Chromium(III) oxide chloride (CrOCl) exhibits a forbidden gap of around 2.8 eV.

Eg(GdBi2ClO4) = 2.34 eV.